Table 9. Band gap of some solids
Material	Eg (eV)
PrB2Rh2C	0
B (β-rhombohedral)	1.56
Li2Pd3B	0
Rh7B3	0
B6Th	0
Nb3B2	0
Cd12Ge17B8O58	4.27
YCo3B2	0
LaRh3B	0
uranium tetraboride (UB4)	0